Au0.5Pt0.5 is a metallic conductor, and has no band gap. How wide is the band gap in gold monoselenide (AuSe)? It's 0.6 eV. Mn₂Au has a band gap of 0 eV. It is a metal. It takes 0.9 eV to lift an electron across the band gap of Ga0.6In0.4As. What is the band gap of Rb₂Cr₃As₃? It has none, as it is a metal. Consider KHgAs, which has a band gap of approximately 0.14 eV. GaAs0.2Sb0.8 is a semiconductor whose band gap is around 0.68 eV. How wide is the band gap in K₇NbAs₄? It's about 1.8 eV. Zinc diarsenide is a semiconductor whose band gap is 0.92 eV. UAsS is metallic, so its band gap is 0 eV.